Measured properties

In the laboratory, C6H6 (Pbca, 250 K) shows an elastic constant C44 of 1.53 GPa.
According to lab measurements, Fe2SiO4 (Pnma) has an elastic constant C44 of 46.7 GPa.
In the laboratory, ScTa(PbO3)2 (Fm-3m) shows an elastic constant C44 of 57 GPa.